CaAuIn₂ is a metal (Eg = 0 eV).

Gold (Au) has a bandgap of 0 eV. It is a metal.